With a bandgap of 1.95 eV, BaSrTa2(NO2)2 is a semiconductor.

Ba2SnS5 possesses a bandgap of approximately 2.38 eV.

Ba2Mo15Se19 is metallic, so its bandgap is 0 eV.

BaSn5 is a metal, with no bandgap.

BaCo2As2 has a bandgap of 0 eV. It is a metal.

How wide is the bandgap in BGGSe (BaGa2GeSe6)? It's 2.22 eV.